Tm2S3 exhibits a band gap of 2.43 eV. ZnTm2S4 is characterized by a band gap of 3.6 eV. For Tm2O3, the band gap is 5.4 eV. The valence and conduction bands of TmVO4 are separated by about 3.7 eV.